The accepted value for the bandgap of CdSc₂S₄ is about 2.3 eV. Cd is metallic, so its bandgap is 0 eV. What is the bandgap of CdSnSCl₂? It is around 2.87 eV. CdSe0.4Te0.6's bandgap is 1.4 eV. Ca₂FeClO₃ exhibits a bandgap of 2.19 eV. CaSnN₂ is a semiconductor whose bandgap is 2.3 eV. For CaAl₂Si₂, the bandgap is zero. The bandgap is 3.2 eV in CaMg₂N₂, against 2.08 eV in Ca₃Fe₂Cl₂O₅. The bandgap of Ca₂Sb₂O₂S₃ is 2.36 eV.